GeS0.79Se0.21
Band gap: 1.49 eV

CuLa3GeS7
Band gap: 2.57 eV